Band gap
- Hg3S2I2: 2.25 eV
- NaSnAsS4: 2.17 eV